| Material | $E_g$ (eV) |
|---|---|
| W3P | 0 |
| La3Ni4P4O2 | 0 |
| MoP | 0 |
| Ag3PS4 | 2.43 |
| LiNiPO4 | 5.1 |
| SiP | 1.71 |